Eg(Li3AlP2) = 2.75 eV. The band gap of Al23O27N5 is 6.2 eV. For Au5Al2, the band gap is zero. Take the band gap of KAl0.33Te1.67O6 to be 2.05 eV.